Gap
- NaZrCuSe₃: 1.0 eV
- Zr₃Bi: 0 eV
- ZrS: 0 eV
- Zr₅Ge₃: 0 eV